According to lab measurements, H3C2ClO (P21, 123 K) has a unit cell of 11.90 Å³ per atom.

According to lab measurements, HgSe (F-43m) has a unit cell of a = 6.084 Å, 28.15 Å³ per atom.

In the laboratory, Co2SiO4 (Pnma) shows a unit cell of a = 10.328 Å, b = 6.019 Å, c = 4.782 Å, 10.62 Å³ per atom.

According to lab measurements, LaCrO3 (Pnma, powder, orthorhombic GdFeO3-type perovskite, Pnma setting, 300 K) has a unit cell of a = 5.479 Å, b = 7.759 Å, c = 5.516 Å.